In0.8Ga1.2HgSe4 is a semiconductor with a forbidden gap of 1.89 eV. CsHgSbSe3's forbidden gap is 1.65 eV. Mercuric sulfate (HgSO4) and mercuric chloride have forbidden gaps of 4.13 and 4.4 eV, respectively. The forbidden gap of Tl2Hg3S4 is 2.05 eV. How wide is the forbidden gap in K2HgSnSe4? It's 2.01 eV. Hg2Mg is metallic, so its forbidden gap is 0 eV. Hg3Te2I2 is a semiconductor whose forbidden gap is around 1.93 eV. The forbidden gap of KHg2 is 0 eV, as it is metallic. The forbidden gap in Hg3AsS4Cl amounts to around 2.41 eV.